Bandgap
- BaPrCuS3: 2.1 eV
- CuNbO3 (monoclinic): 2.0 eV
- CuAlCl4: 4.39 eV
- YBa2Cu3O6: 1.7 eV
- UCu2Si2: 0 eV
- CuNbN2: 1.3 eV